Silver arsenate has a band gap of 1.55 eV.

How wide is the band gap in K₂Ce(PO₄)₂? It's 2.46 eV.

With a band gap of 2.69 eV, PbVO₂(SeO₃)F is a semiconductor.

Going from SbTaO₄ to praseodymium scandate, the band gap rises from 3.7 eV to 4.74 eV.

The accepted value for the band gap of Bi₁₂O₁₅Cl₆ is 2.54 eV.